TeI (α) is a semiconductor. Its energy gap is around 1.32 eV.

Pt3Te4 is a metal ($E_g$ = 0 eV).